For CrVO4, the band gap is 2.6 eV.

Cr5Ru3 has no band gap: it is a metal.

TbCrO3 is a wide-gap material with a band gap of 3.27 eV.

The band gap in CrSi2 amounts to 0.35 eV.

CoBi3 is a metal, with no band gap.

The band gap of CoGa3 is 0 eV, as it is metallic.

The band gap in CoTeO4 amounts to 2.42 eV.

Y3Co is a metal (Eg = 0 eV).

BaCoSO is known to have a band gap of around 1.3 eV.

CoSe2 is a metal (Eg = 0 eV).